RbCuZrS3
Band-gap energy: 1.44 eV

Rb6Ta4S25
Band-gap energy: 2.35 eV

RbCuZrSe3
Band-gap energy: 0.95 eV

RbZn4As3
Band-gap energy: 0.58 eV

K3Rb3Zn4Sn3Se13
Band-gap energy: 2.6 eV

Rb2Sn2S8
Band-gap energy: 2.16 eV